In the laboratory, Sr2SiS4 (P21/m, roughly, the onset of absorption, at an unstated temperature, by diffuse reflectance, on a powder) shows an optical gap of 4.35 eV. According to lab measurements, CsPb2Br5 (I4/mcm, tetragonal layered, UV-vis absorption) has an optical gap of 3.4 eV. In the laboratory, MoO3 (Pnma, taking the transition as indirect, at an unstated temperature, from a Tauc plot, on a film) shows an optical gap of 2.97 eV. In the laboratory, Li2CdGeS4 (Pmn21, at an unstated temperature, by diffuse reflectance) shows an optical gap of 3.1 eV. In the laboratory, Cs2SnCl5.77Br0.23 (Fm-3m, diffuse reflectance) shows an optical gap of 4.63 eV. In the laboratory, Cs3Bi2Br3I6 (P-3m1, powder, diffuse reflectance) shows an optical gap of 2.05 eV. According to lab measurements, Ca2CuO2Cl2 (I4/mmm, reflectivity with Kramers-Kronig analysis, in the basal plane, 295 K) has an optical gap of 2.1 eV. In the laboratory, CdO (Fm-3m, film, transmittance) shows an optical gap of 2.7 eV. According to lab measurements, WO3 (P21/c, taking the transition as indirect, at an unstated temperature, from a Tauc plot of photocurrent, on a nanoporous film) has an optical gap of 2.75 eV. In the laboratory, Li2O2 (P63/mmc, powder, UV/Vis diffuse reflectance (Kubelka-Munk), 295 K) shows an optical gap of 3.0 eV. In the laboratory, WS2 (P63/mmc, monolayer, monolayer 1H, photoluminescence, 78 K) shows an optical gap of 2.1 eV. In the laboratory, BaBrF (P4/nmm, excitation spectrum threshold) shows an optical gap of 7.6 eV. In the laboratory, LaNbO4 (C2/c, from a fit that allows for excitons, at an unstated temperature, by diffuse reflectance, on a powder) shows an optical gap of 4.35 eV. According to lab measurements, Ag2GeS3 (Cmc21, extrapolated as for an indirect gap, at an unstated temperature, by diffuse reflectance, on a polycrystalline sample) has an optical gap of 2.04 eV. In the laboratory, Ca2Si (Pnma, for direct transitions, at an unstated temperature, by optical absorption, on a nanocrystalline film) shows an optical gap of 0.88 eV. In the laboratory, CuNbN2 (R-3m, optical absorption onset) shows an optical gap of 1.3 eV.